Ba₃Lu₄O₉
Band gap: 5.64 eV

BaZr0.5Sn0.5O3
Band gap: 4.2 eV

Eu₂SiO₄
Band gap: 2.5 eV

Li₂IrO₃
Band gap: 0.34 eV

Ca₆SiGeO₂
Band gap: 0.84 eV

CuScO₂
Band gap: 3.5 eV